| Crystal | E_g (eV) |
|---|---|
| Cu1.93Zn0.98Si1.03Se4 | 2.22 |
| Cs₂SnP₂Se₆ | 2.06 |